| Material | Band gap (eV) |
|---|---|
| Zn0.25Mn0.75Ga2Se4 | 2.52 |
| CuGaSe2 | 1.68 |
| Zn0.51Ga0.49N0.49O0.51 | 2.65 |
| LiGaTe2 | 2.31 |